Na2SiO3 (Cmc21, 298.15 K) by measurement -> standard entropy 113.9 J/(mol K)
SrZrO3 (Pnma, powder, orthorhombic perovskite, 298 K) by measurement -> standard entropy 120 J/(mol K)
LiOH (P4/nmm, 298.15 K) by measurement -> standard entropy 42.81 J/(mol K)
Mg14Si5O24 (Pbam, 298.15 K) by measurement -> standard entropy 544.4 J/(mol K)
CdSb (Pbca, 298 K) by measurement -> standard entropy 95.6 J/(mol K)
VN (Fm-3m, 298 K) by measurement -> standard entropy 37.28 J/(mol K)
UTi2O6 (C2/m, 298.15 K) by measurement -> standard entropy 175.6 J/(mol K)
PuO2 (Fm-3m, 298.15 K) by measurement -> standard entropy 66.12 J/(mol K)
Mo (Im-3m, 298.15 K) by measurement -> standard entropy 28.7 J/(mol K)
GdTe3 (Cmcm, 298 K) by measurement -> standard entropy 197.3 J/(mol K)
LiH (Fm-3m, 298.15 K) by measurement -> standard entropy 20 J/(mol K)
MgTiO3 (R-3, 298.15 K) by measurement -> standard entropy 74.65 J/(mol K)
Bi2Se3 (R-3m, polycrystal, 298 K) by measurement -> standard entropy 245.1 J/(mol K)
Al2SiO5 (P-1, 298.15 K) by measurement -> standard entropy 82.8 J/(mol K)
PbO (P4/nmm, 298.15 K) by measurement -> standard entropy 66.5 J/(mol K)
FeBr2 (P-3m1, 298.15 K) by measurement -> standard entropy 140.7 J/(mol K)
CoCr2O4 (Fd-3m, 298.15 K) by measurement -> standard entropy 135 J/(mol K)
TiO2 (Pbcn, 298.15 K) by measurement -> standard entropy 47.49 J/(mol K)
MnH2Cl2O (Pnma, 298 K) by measurement -> standard entropy 179.5 J/(mol K)
BiS0.8Se0.2I (Pnma, 298 K) by measurement -> standard entropy 148 J/(mol K)
Mg2SiO4 (Pnma, olivine, 298 K) by measurement -> standard entropy 94.08 J/(mol K)
MnO (Fm-3m, 298.15 K) by measurement -> standard entropy 59.02 J/(mol K)
Zr (P63/mmc, 298.15 K) by measurement -> standard entropy 39 J/(mol K)
UO2Cl2 (Pnma, 298.15 K) by measurement -> standard entropy 150 J/(mol K)
Al2Si4O10(OH)2 (P-1, 298.15 K) by measurement -> standard entropy 239.4 J/(mol K)
LaNi5 (P6/mmm, 298.15 K) by measurement -> standard entropy 209.9 J/(mol K)
LiBr (Fm-3m, 298.15 K) by measurement -> standard entropy 74.3 J/(mol K)
LiFeO2 (Fm-3m, 298 K) by measurement -> standard entropy 75.36 J/(mol K)
MnS2 (Pa-3, 298.15 K) by measurement -> standard entropy 99.9 J/(mol K)
CaTiO3 (Pnma, 298.15 K) by measurement -> standard entropy 93.65 J/(mol K)
WTe2 (Pmn21, 298.15 K) by measurement -> standard entropy 132.7 J/(mol K)
Fe4(P2O7)3 (P21/c, 298.15 K) by measurement -> standard entropy 561 J/(mol K)